Reported measurements

## Fe2Mo4O7 (Imma)
Measured results
unit cell: a = 5.782 Å, b = 6.018 Å, c = 16.901 Å, 11.31 Å³ per atom

## CoSnF6 (R-3, powder)
Measured results
unit cell: a = 5.21 Å

## Tb2S3 (Pnma, powder, 295 K)
Measured results
unit cell: a = 7.303 Å, b = 3.9 Å, c = 15.202 Å

## C12H11Cl3CoN6 (P-1, 100 K)
Measured results
unit cell: 11.87 Å³ per atom

## Al3Pd2 (P-3m1)
Measured results
unit cell: a = 4.227 Å, c = 5.167 Å

## CaAg0.14Zn0.86 (Pnma)
Measured results
unit cell: a = 8.046 Å, b = 4.431 Å, c = 6.114 Å

## C6H8O3N2S (P21/c, 295 K)
Measured results
unit cell: 9.51 Å³ per atom

## C18H12N6NiS4 (P-1, 100 K)
Measured results
unit cell: 12.44 Å³ per atom

## KAlSiO4 (P21)
Measured results
unit cell: 14.56 Å³ per atom

## GdSi1.67 (P6/mmm, 295 K)
Measured results
unit cell: a = 3.873 Å, c = 4.172 Å

## La4FeSb2Se10 (Pbcm, 293 K)
Measured results
unit cell: a = 15.596 Å, b = 7.869 Å, c = 13.96 Å, 25.19 Å³ per atom

## C4H3F2O3 (P21/c, 293 K)
Measured results
unit cell: 10.53 Å³ per atom